Table 6. Band gap of some solids
Material	E_g (eV)
Ba1.8H2.6I	3.1
barium borate	6.2
Ba3Fe2O5Cu2S2	1.03
BGGSe (BaGa2GeSe6)	2.22
BaAu2S2	2.49
Ba2TbBiO6	0.92
BaNb2P2O11	3.55
BaLa4Ti4O15	3.85
BaMn2Sb2	0.41
BaCoSO	1.3